The band gap is 3.49 eV for BiGaTeO₆, 2.49 eV for Cu1.10Ga1.09Ge0.91S4, 2.03 eV for GaP0.5As0.5 and 1.47 eV for GaCuO₂ (Pna21).